The conduction band of K2TiCu2S4 lies 2.04 eV above its valence band.

LuMo6S8 is a metallic conductor, and has no forbidden gap.

Consider lithium thiogallate, which has a forbidden gap of 4.15 eV.

The forbidden gap of PbS3Ta is 0 eV, as it is metallic.

Rb3Cu8S6 has a forbidden gap of 0 eV. It is a metal.

La4Ge3S6O6 exhibits a forbidden gap of around 3.67 eV.